Consider Cs3Bi0.4Sb1.6Br9, which has a band gap of approximately 2.47 eV. CsGaSe3 exhibits a band gap of approximately 2.17 eV. Cs2SnI0.43Cl5.57 ($E_g$ = 3.32 eV) is a wide-gap material. Cs4CuSb2Cl12 ($E_g$ = 1.0 eV) is a semiconductor.